The valence and conduction bands of Mg0.375Mn0.625GeN2 are separated by approximately 2.7 eV.

Mg3Sb2 is a semiconductor with a bandgap of 0.82 eV.